Table 5. Bandgap of some solids
Material	$E_g$ (eV)
RbBe2BO3F2	8.18
NH4Be2BO3F2	8.12
beryllium aluminate (BeAl2O4)	9.0
Cd0.99Be0.01Te	1.53